Values from experiment

## IrTe2 (P-3m1, 300 K): Fraction of the Ir 4f7/2 photoemission peak area that comes from a second, more positively charged Ir site, Ir(3+delta), in trigonal IrTe2 at 300 K under about 0.1% uniaxial tensile strain along the a axis ([11-20]). This site is absent in unstrained crystals at that temperature, so tension raises the fraction from zero
Lab-measured results
value: 0.14 fraction of Ir 4f7/2 peak area